Table 8. Band gap of some solids
Material	Eg (eV)
Na₃VS₄	2.1
NaNO₂	3.14